Ca0.999Eu0.001MgSi2O6 possesses an energy gap of 7.9 eV. Er₂S₃ is a semiconductor with an energy gap of about 2.58 eV. The accepted value for the energy gap of EuErCuS₃ is approximately 1.93 eV. Er₂Fe₃Si₅ has an energy gap of 0 eV. It is a metal.